Band gap
- Zn2In2S5: 2.62 eV
- copper cobalt sulfide: 0 eV